With a bandgap of 3.3 eV, Sb5O7I is a wide-gap material. Another example is Ga4B2O9, with a bandgap of about 4.46 eV. Strontium metaplumbate has a 1.76 eV bandgap. Europium monoxide has a 1.12 eV bandgap. Sodium tetratungstate (Na2W4O13) is a wide-gap material whose bandgap is 3.1 eV. The conduction band of CsSc(SeO3)2 lies about 5.2 eV above its valence band. Lu0.5Sc0.5FeO3 exhibits a bandgap of 1.75 eV. Potassium bismuthate (KBiO3) has a bandgap of 2.04 eV. KY(WO4)2's bandgap is around 4.3 eV. Consider dicopper oxide (Cu2O), which has a bandgap of around 2.1 eV.